Ba₃GeS₅ possesses a band gap of 3.0 eV. Take the band gap of In₂S₃ to be 2.0 eV. For FeTa₃S₆, the band gap is zero. CsYSiS₄ has a band gap of around 3.8 eV. Na₂BaSnS₄ has a wider band gap (3.27 eV) than Sr₂CoGe₂S₆O (2.77 eV). SrEr₂S₄ possesses a band gap of 3.54 eV. For Y6Si2.5S14, E_g = 2.4 eV. Cu₂S (chalcocite) is a semiconductor whose band gap is 1.2 eV. Cs₂Sn₂S₆ is a semiconductor whose band gap is 2.44 eV.